Forbidden gap
- Cs2SnCl5.11Br0.89: 4.42 eV
- Cs2WO1.3Cl4.7: 1.35 eV